Table 6. Band gap of some solids
Material	E_g (eV)
AlSnBO₄	3.73
Cu₂BaSnSe₄	1.72